Band gap
- LiNb0.94Ta0.06O3: 3.87 eV
- Y₂Ta₂O₅N₂: 2.2 eV
- CuTaN₂: 1.5 eV
- SbTaO₄: 3.7 eV
- RbTaN₂: 2.5 eV
- Ta₃Ir: 0 eV